The band gap of Cd0.89Mn0.11Te is 1.75 eV.

The band gap in MnSb₂S₄ amounts to around 1.0 eV.

AgMg is a metal ($E_g$ = 0 eV).

$E_g$(Ca₅Mg₄(VO₄)₆) = 2.59 eV.